formula & method & smallest direct gap [eV] \\
\hline
MoTe2 (P63/mmc, spectroscopic ellipsometry) & experiment & 1.06 \\
ZnV2O6 (C2/m, powder, diffuse reflectance) & experiment & 2.6 \\
Sb2Se3 (Pnma, film, orthorhombic stibnite type, photoreflectance, 20 K) & experiment & 1.32 \\